Table 4. Energy gap of some solids
Material	$E_g$ (eV)
LiAsSe2	1.06
BaCr2As2	0
NdOs4As12	0
U3Au3Sn4	0
AuSe	0.6
Mn2Au	0